Some typical values of the gap are 0 eV for SrCu2As2 and 3.17 eV for Ti0.995Cu0.005O2.